| Material | Eg (eV) |
|---|---|
| U₃Ir | 0 |
| UB₄ | 0 |
| UCo₂ | 0 |
| Ru₂UZn₂₀ | 0 |
| UPdSb | 0 |
| UPt₃ | 0 |